Another example is Lu0.5Sc0.5FeO3, with a band gap of 1.75 eV.

Consider NaBi(WO4)2, which has a band gap of 3.47 eV.